With a band gap of about 3.69 eV, NaEr(MoO4)2 is a wide-gap material. For Na2GeSe3, the band gap is 2.6 eV. Na4SnSe4 has a band gap of about 2.17 eV. Another example is Na2KSb, with a band gap of 1.0 eV.